| Compound | Eg (eV) |
|---|---|
| Ba₃SiO | 0.62 |
| BaCu₂S₂ | 2.3 |